Going from NaSnAsS4 to As4S4, the band gap rises from 2.17 eV to 2.5 eV.